CoAl is a metal, with no forbidden gap. CoNb₃S₆ has a forbidden gap of 0 eV. It is a metal. CuCo₂S₄ is a metal, with no forbidden gap. LaCoGe₃ is a metal (E_g = 0 eV). What is the forbidden gap of CeCo₃B₂? It has none, as it is a metal. For Ti₂Co, the forbidden gap is zero.